Table 9. Band gap of some solids
Material	E_g (eV)
hexaindium heptasulfide (In₆S₇)	0.64
Pd₁₆S₇	0
KCeSiS₄	2.68
Ir₆In₃₂S₂₁	1.48
BaHf0.331Zr0.669S3	1.88
arsenious sulfide (As₂S₃)	2.5
Tl₃NbS₄	2.58
CuGaS0.5Se1.5	1.87
PbTe0.5Se0.35S0.15	0.33
MgYb₂S₄	2.5